Ca2GdSbO6 is characterized by a band gap of 4.7 eV.

Ba2GdSbO6 possesses a band gap of 4.46 eV.

La3Ga5.5Nb0.5O14 exhibits a band gap of approximately 3.95 eV.

For LaGaS2O, E_g = 3.0 eV.